CsGaSnS₄
Energy gap: 3.02 eV

CuAl0.75Ga0.25O2
Energy gap: 3.17 eV